Q: What unit cell has been measured for Na4Hf2Ge3O12 (R-3c)?
A: a = 9.202 Å, c = 22.407 Å, 13.04 Å³ per atom.

Task: give the experimental result for Li0.90Ag0.10InSe2 (Pna21).
Answer: unit cell a = 7.206 Å, b = 8.438 Å, c = 6.815 Å